For Cd(SbO3)2, E_g = 3.48 eV. The conduction band of Mg3Sb2 lies approximately 0.82 eV above its valence band.